The band gap of Ag3SI (β) is 1.11 eV.

Bismuth disulfide (BiS2) is a semiconductor whose band gap is 1.1 eV.

SbI3(S8)3 has a band gap of approximately 2.52 eV.

For AgPbSbS3, the band gap is 1.5 eV.